Table 5. Band gap of some solids
Material	$E_g$ (eV)
Ge₂Zr	0
YFe₂Ge₂	0
SrCdGeS₄	2.6
Cu₆Ge₆O₂₄H₁₂	3.76
Na₂GeSe₃	2.6
Cu1.10Ga1.09Ge0.91S4	2.49
Cu0.635Ga0.62Ge0.375S2	2.29
Y₅Ge₃	0
Cu2GeS1.2Se1.8	1.26
CeFe₂Ge₂	0